Table 9. Energy gap of some solids
Material	E_g (eV)
B4Ru4Sc	0
ZnSc2Se4	1.35
LaS0.108Se0.892F	2.23
Cu2GeSe3	0.78
CsInSn2Se6	1.78
GaSe0.7Te0.3	1.79